Band gap
- CeMg3: 0 eV
- CeClO: 3.05 eV
- CeBRh3: 0 eV
- CeC2: 0 eV